By experiment, one obtains for Mn2VAl (Fm-3m, polycrystal, 5 K) a saturation moment per atom of 0.46 μB.
Measurements on CeLiBi2 (P4/nmm, tetragonal CeTX2 type, in the basal plane, 1.8 K) yield a saturation moment per atom of 0.32 μB.
By experiment, one obtains for Cr2CoAl (I-4m2, inverse tetragonal Heusler (XA-derived), 100 K) a saturation moment per atom of 0.01 μB.
Measurements on GaFe0.25Cr0.75Co2 (Fm-3m, 4.2 K) yield a saturation moment per atom of 0.87 μB.
By experiment, one obtains for GdNi2.85Co0.15 (R-3m, 2 K) a saturation moment per atom of 1.6 μB.
By experiment, one obtains for Fe3RhN (Pm-3m, powder) a saturation moment per atom of 1.7 μB.
Measurements on Mn2VAl (Fm-3m, full Heusler, 5 K) yield a saturation moment per atom of 0.48 μB.
By experiment, one obtains for CrFeCoGe (F-43m, polycrystal, 5 K) a saturation moment per atom of 0.75 μB.
By experiment, one obtains for Mn0.8Fe0.2Ge0.6 (P63/mcm) a saturation moment per atom of 1.5 μB.
By experiment, one obtains for NiCo2O4 (Fd-3m) a saturation moment per atom of 0.31 μB.
Measurements on MnSb2O6 (P321, powder, trigonal chiral layered, 2.4 K) yield a saturation moment per atom of 0.54 μB.
By experiment, one obtains for NdFe10V2 (I4/mmm, 4.2 K) a saturation moment per atom of 1.4 μB.